The band gap is 10.86 eV for KCaF₃, 3.6 eV for Zn(OH)F, 8.18 eV for RbBe₂BO₃F₂, 2.2 eV for CF0.5, 2.28 eV for LaFS0.25Se0.75 and 0 eV for FeGeU.